CuGa0.25In0.75Se2 is a semiconductor whose gap is 1.13 eV. Ho₃GaS₆ is known to have a gap of approximately 3.03 eV. The conduction band of ZnGa₂GeN₄ lies 3.02 eV above its valence band. Eg(Sm₄GaSbS₉) = 2.23 eV. TiGa₃ has a gap of 0 eV. It is a metal. Cr₂GaC is a metal, with no gap.